SrCsFe4As4 is a metal, with no band gap. CsF has a 9.9 eV band gap. The band gap of Cs2HgSe2(H2O)2 (2.4 eV) is narrower than that of CsCa2Nb3O10 (3.65 eV). CsSnCl1.5Br1.5 is characterized by a band gap of 2.26 eV. The band gap of Cs3Sb1.48Bi0.52Cl9 is 2.83 eV.